Table 2. Energy gap of some solids
Material	$E_g$ (eV)
LiZnAs	1.51
YZn	0
CsZnPrTe3	2.12
Cd0.9716Zn0.0284Te	1.53
ZnHg3S2Cl4	2.65
ZnAs	0.9